Ta2N is metallic, so its gap is 0 eV.

Going from RbNdTa2O7 to Ba2ScTaO6, the gap rises from 4.54 eV to 4.66 eV.

RbLaTa2O7 is known to have a gap of 3.88 eV.